InGaS₃ possesses a bandgap of around 2.73 eV. The bandgap in Dy₄GaSbS₉ amounts to 2.58 eV.